Laboratory data

| composition | unit cell, experimental |
|---|---|
| GeW2C10Br2O10 (P21/c) | 18.80 Å³ per atom |
| Ti4.944Si2.736Al0.32 (P63/mcm) | a = 7.478 Å, c = 5.161 Å |
| TbB2 (P6/mmm) | a = 3.296 Å, c = 3.889 Å, 12.20 Å³ per atom |
| Na2AuAs (Cmcm) | b = 7.129 Å |
| FeH16C4N2Cl4 (Pbca, 150 K) | a = 7.206 Å, b = 21.746 Å, c = 7.283 Å, 10.57 Å³ per atom |
| MgSiH12O6F6 (P21/c) | 10.32 Å³ per atom |
| SiSe2 (Ibam) | a = 5.998 Å |
| Gd2Rh3Ga (R-3m, polycrystal) | a = 5.583 Å |